{"formula": "Pd (Fm-3m)", "source": "measured", "melting point [K]": 1828}